CrOCl
Band gap: 2.8 eV

BiTeCl
Band gap: 0.7 eV

CsTl0.84Cl3
Band gap: 2.5 eV

Cs2SnCl5.11Br0.89
Band gap: 4.42 eV

Cd3PCl3
Band gap: 2.7 eV

RbPb2Cl5
Band gap: 4.83 eV

CsAgCl2
Band gap: 4.17 eV

AgCl
Band gap: 3.2 eV

Cs2SnCl2.68Br3.32
Band gap: 3.55 eV

Ba2B5O9Cl
Band gap: 6.56 eV